[measured] Cu2ZnSnSe4 (I-4): formation enthalpy = -392 kJ/mol
[measured] NaSn2 (C2/m, 298 K): formation enthalpy = -62.75 kJ/mol
[measured] Tl5Te3 (I4/mcm): formation enthalpy = -215 kJ/mol
[measured] C24H12 (P21/c, 298.15 K): formation enthalpy = 146.5 kJ/mol
[measured] Y5Sb3 (P63/mcm, powder): formation enthalpy = -888.4 kJ/mol
[measured] Y5Mg24 (I-43m): formation enthalpy = -217.5 kJ/mol
[measured] Mn2Sb (P4/nmm, give or take 0.015, at 298 K, by direct synthesis calorimetry): formation enthalpy = -27 kJ/mol
[measured] C2H5NO2 (P21/c, 298.15 K): formation enthalpy = -528.4 kJ/mol
[measured] MgBr2 (P-3m1, powder, 298 K): formation enthalpy = -524.2 kJ/mol
[measured] MgSiO3 (P21/c, 298.15 K): formation enthalpy = -1545 kJ/mol
[measured] Co3O4 (Fd-3m): formation enthalpy = -909.8 kJ/mol
[measured] SrCl2 (Fm-3m): formation enthalpy = -833.9 kJ/mol
[measured] GaN (P63mc): formation enthalpy = -100 kJ/mol
[measured] Mo1.0956Pt0.9044 (Pmma, 298.15 K): formation enthalpy = -55.4 kJ/mol
[measured] In7Pd3 (Im-3m, 300 K): formation enthalpy = -430 kJ/mol
[measured] Bi2S3 (Pnma, 298 K): formation enthalpy = -143.1 kJ/mol
[measured] CaS (Fm-3m, 298 K): formation enthalpy = -480 kJ/mol
[measured] C18H12 (P212121, 298.15 K): formation enthalpy = 184.9 kJ/mol
[measured] Mo1.091Pt1.909 (Immm, 298.15 K): formation enthalpy = -110.7 kJ/mol
[measured] MgSO4 (Cmcm, powder, 298.15 K): formation enthalpy = -1289 kJ/mol
[measured] FeB (Pnma): formation enthalpy = -73 kJ/mol
[measured] Pu5Si3 (I4/mcm, polycrystal, 298 K): formation enthalpy = -416 kJ/mol
[measured] CaH2 (Pnma): formation enthalpy = -181 kJ/mol
[measured] HoBi (Fm-3m, powder, 298 K): formation enthalpy = -224 kJ/mol